The bandgap in Pb₁₄As₆S₂₃ amounts to 1.38 eV. Ca₅As₂(NH)₂ is a semiconductor whose bandgap is 2.01 eV. K₇TaAs₄ is a semiconductor whose bandgap is 1.8 eV. It takes approximately 0.58 eV to lift an electron across the bandgap of Ga0.877In0.123As0.112Sb0.888.